The accepted value for the bandgap of La3NbO7 is 3.9 eV.

For Zr0.75Nb0.25B2, the bandgap is zero.

Triniobium octabromide's bandgap is 0.37 eV.

Ag2Nb4O11 possesses a bandgap of 3.1 eV.

What is the bandgap of Nb0.6Ru0.4? It has none, as it is a metal.

Take the bandgap of Sr5Nb4O15 to be around 4.04 eV.

How wide is the bandgap in Lu3NbO7? It's 3.8 eV.

CsNbWO6 is known to have a bandgap of 3.5 eV.

The bandgap of calcium niobium oxynitride is 2.0 eV.

Nb2AsC is metallic, so its bandgap is 0 eV.